The band gap is 2.4 eV for cerous oxide, 4.93 eV for holmium niobate (HoNbO₄), 4.1 eV for K₃Ta₃Si₂O₁₃, 3.75 eV for strontium orthovanadate (Sr₃V₂O₈), 7.56 eV for lithium metaborate, 6.69 eV for YSO, 2.35 eV for BiSbYO₄Cl, 1.5 eV for LaZnAsO, 3.67 eV for Li₂TiTeO₆ and 3.44 eV for zinc orthotitanate (Zn₂TiO₄).